CsBe₂BO₃F₂ is an insulator with a band gap of about 8.23 eV. What is the band gap of Cr₃B₄? It has none, as it is a metal.